| Material | Band gap (eV) |
|---|---|
| cesium sodium iron chloride | 2.07 |
| Cs4PbI6 | 3.38 |
| CsPbBr2Cl | 2.57 |
| cesium hexachloroplatinate | 2.16 |